Consider Na2La2Ti3O10, which has a band gap of 3.5 eV. The band gap in CsTi0.5W1.5O6 amounts to approximately 3.5 eV. For TiB, the band gap is zero. KLaTiO4 has a wider band gap (4.09 eV) than BaTi(PO4)2 (3.8 eV). What is the band gap of Ba2Ti2Fe2As4O? It has none, as it is a metal. The accepted value for the band gap of BaTi4O9 is around 3.7 eV. The valence and conduction bands of Cs2Sn0.25Ti0.75Br6 are separated by around 1.81 eV. Ti2Nb is a metal (E_g = 0 eV). Consider Ti0.9688V0.0312O2, which has a band gap of about 3.22 eV.